Li0.062Ni0.938O has a wider gap (3.89 eV) than LiGaSe₂ (3.57 eV).

The gap of Li₂La₂Ti₃O₁₀ is around 3.64 eV.

For Li₃Ge₃Se₆, the gap is around 2.08 eV.

Li₃CaMnN₃ is known to have a gap of about 1.19 eV.

LiIO₃ has a wider gap (4.37 eV) than Li₂PbSiS₄ (2.51 eV).

Eg(Li₂BaGeS₄) = 3.66 eV.

Li₂PtO₃ has a gap of 2.3 eV.

LiLaSiS₄'s gap is approximately 3.71 eV.